Measured properties

formula, source, value [1]
"Zn(CN)2 (Pn-3m, powder, cubic, 300 K): pressure derivative of bulk modulus", experimental, -6
"TaNO (P21/c, powder): Pressure derivative of the bulk modulus, K0' = dK/dP, of baddeleyite-type beta-TaON (positive means stiffening under compression; uncertainty 1.5), from a third-order Birch-Murnaghan fit (K0 = 328 GPa) to the cell volume up to about 20 GPa at room temperature", experimental, 4.3
"Zr (P63/mmc): Ratio of the resistivity of hcp Zr (its maximum, at 1129 K) to that of bcc Zr (its minimum, at 1177 K) across the hcp-to-bcc transformation (above 1 means bcc is lower)", experimental, 1.18
"CaMnO3 (Pnma, powder, orthorhombic perovskite, 300 K): B' at zero pressure, fourth-order Birch-Murnaghan fit", experimental, 2.9